Table 5. Band-gap energy of some solids
Material	$E_g$ (eV)
lead selenohypodiphosphate (Pb₂P₂Se₆)	1.88
GeS0.79Se0.21	1.49
YCuOSe	2.58
AgTlSe₂	0.72